How wide is the band gap in silver orthomolybdate (Ag2MoO4)? It's approximately 3.38 eV. How wide is the band gap in indium sesquioxide? It's around 2.8 eV. How wide is the band gap in lithium ditungstate (Li2W2O7)? It's 4.03 eV. Nb3O7F has a 3.39 eV band gap. Sodium iridate and neodymium hafnate have band gaps of 0.42 and 5.0 eV, respectively.